CuAlCl4 is a wide-gap material with a forbidden gap of 4.39 eV. For ZrAl2, the forbidden gap is zero. The forbidden gap of AuAl is 0 eV, as it is metallic. AlP is known to have a forbidden gap of 2.45 eV.